How wide is the band gap in silver aluminium diselenide (AgAlSe₂)? It's 2.55 eV.

KHgSbSe₃ has a 1.85 eV band gap.

The conduction band of Cs₂FeP₂Se₆ lies around 2.02 eV above its valence band.

Eg(Ga2.25As0.75Se2.25) = 1.7 eV.

Take the band gap of copper manganese tin selenide (Cu₂MnSnSe₄) to be around 0.88 eV.

Li₃Ge₃Se₆ possesses a band gap of 2.08 eV.